Table 3. Band gap of some solids
Material	$E_g$ (eV)
thallium vanadium sulfide	1.8
YVO₃	1.7
Al₁₀V	0
OsV₃	0
sodium tetrathiovanadate	2.1
strontium orthovanadate (Sr₃V₂O₈)	3.75